Mg3(VO4)2 is characterized by a band gap of 3.85 eV.

The valence and conduction bands of TmVO4 are separated by about 3.7 eV.

KV3O8 is characterized by a band gap of approximately 1.91 eV.

How wide is the band gap in DyV2BiO8? It's 2.66 eV.